[measured] Pd0.97Te0.83Sn0.20 (P63/mmc): unit cell = a = 4.12 Å, c = 5.64 Å
[measured] Zr0.8519Sc0.1481O1.9259 (P42/nmc, nanostructure): unit cell = c = 5.09 Å
[measured] HoAgSn2 (Pm-3m): unit cell = a = 4.52 Å
[measured] Ta(Fe0.75V0.25)2 (P63/mmc, hexagonal C14 Laves phase): unit cell = a = 4.88 Å, c = 7.96 Å
[measured] C7H9F2INS (P-1, 180 K): unit cell = 11.2 Å³ per atom
[measured] BaPt2As2 (P4/nmm): unit cell = a = 4.56 Å, c = 10.02 Å
[measured] Mn2.94Ge (P63/mmc): unit cell = a = 5.33 Å, c = 4.3 Å
[measured] Nb6HI11 (Pna21): unit cell = a = 13.46 Å, b = 15.49 Å, c = 11.33 Å, 32.8 Å³ per atom
[measured] CuH12C6O6 (P-1, 293 K): unit cell = 8.5 Å³ per atom
[measured] K1.74Rb1.26Sb2Au3 (R-3m): unit cell = a = 6.29 Å, c = 21.62 Å
[measured] K2NbF7 (P21/c): unit cell = 15.8 Å³ per atom
[measured] C22H14N2O2S (C2/c, 293 K): unit cell = 10.7 Å³ per atom